[measured] YH2 (Fm-3m, film): unit cell = a = 5.21 Å
[measured] MnGa2O4 (Fd-3m, powder): unit cell = a = 8.44 Å